Ba3FeS4Cl (Eg = 1.65 eV) is a semiconductor.

KBa2Ta3O10 is a wide-gap material with a band gap of approximately 3.5 eV.